ScV0.6P0.4O4 is a wide-gap material with a band gap of 3.2 eV. What is the band gap of IrV₂? It has none, as it is a metal. Al₁₀V has a band gap of 0 eV. It is a metal. The band gap is 2.96 eV in V₂Zn₃O₈, against 0.62 eV in trivanadium pentoxide. ScV0.4P0.6O4 is characterized by a band gap of about 3.61 eV. Vanadium(III) oxide chloride is a semiconductor. Its band gap is 2.0 eV. How wide is the band gap in Ti0.875V0.125O2? It's 2.59 eV. Vanadium (V) is a metal, with no band gap. V₃Sb has no band gap: it is a metal.